Experimental results

Experiments find that C5H4ON2Cl2 (Pna21, 100 K) has a unit cell of a = 13.65 Å, b = 3.93 Å, c = 13.03 Å, 12.5 Å³ per atom.

Experiment gives C12HF10N (C2, 130 K) a unit cell of 11.5 Å³ per atom.

Experiments find that LiMn2O4 (Fd-3m) has a unit cell of a = 8.24 Å, 10.0 Å³ per atom.

Experiment gives Nb2SC (P63/mmc, powder, 293 K) a unit cell of a = 3.3 Å.

Experiments find that CuC4O6N8H4Br2 (P21/c, 298 K) has a unit cell of 11.9 Å³ per atom.

Experiment gives C3H5O8N3 (Cmc21, 293 K) a unit cell of a = 14.05 Å, b = 9.61 Å, c = 5.9 Å, 10.5 Å³ per atom.

Experiments find that Ba(BeN)2 (I4/mcm, powder) has a unit cell of a = 5.66 Å, c = 8.39 Å.

Experiment gives LuSeO3F (P-1, powder, 295 K) a unit cell of a = 6.45 Å, b = 6.85 Å, c = 4.28 Å.